The band gap is 1.95 eV for Cu2BaSnS4, 2.36 eV for K2Sn2S5, 1.01 eV for Cu1.95Zn1.1Sn0.96Se4, 2.42 eV for CsSnBr0.99Cl2.01, 1.41 eV for SnS0.4Se1.6 and 1.3 eV for Cu2ZnSn0.8Si0.2Se4.